Band gap
- ZnCu1.6Ag0.4SnSe4: 0.95 eV
- Cu₃O₄V: 1.17 eV
- Cu₂GeSe₃: 0.78 eV
- BaSr₂Sc₂Cu₂S₂O₅: 3.21 eV